WB is a metal (E_g = 0 eV). CeCo12B6 is a metal, with no band gap.